| Material | Bandgap (eV) |
|---|---|
| Cu0.88Ga0.815Ge0.17S2 | 2.15 |
| Ce₂SiS₅ | 2.34 |
| indium monosulfide | 1.9 |
| Ce₃I(SiS₄)₂ | 2.92 |